Task: give the experimental result for Ni4W (Fm-3m).
Answer: Young's modulus 253 GPa